KCu4S2Te is metallic, so its band gap is 0 eV. How wide is the band gap in Cu6Si6O18? It's 3.52 eV. Another example is Cu(NCS)2, with a band gap of 1.3 eV. Cu3NbS3.2Se0.8 exhibits a band gap of around 2.43 eV.